Lu0.5Dy0.5VO4 has a band gap of about 3.64 eV. The conduction band of Bi₇O₅F₁₁ lies 4.05 eV above its valence band.